Magnesium metasilicate (MgSiO3)'s band gap is around 8.8 eV. InMg3 is metallic, so its band gap is 0 eV. The conduction band of magnesium nitride (Mg3N2) lies around 2.8 eV above its valence band. What is the band gap of CeMg2? It has none, as it is a metal. Another example is MgBi2O6, with a band gap of approximately 1.8 eV. The band gap of magnesium thioaluminate (MgAl2S4) is approximately 4.14 eV. Mg2Cu is a metallic conductor, and has no band gap. NbMg2 is metallic, so its band gap is 0 eV. For magnesium metatitanate (MgTiO3), E_g = 3.7 eV. YMg2Cu9 has no band gap: it is a metal.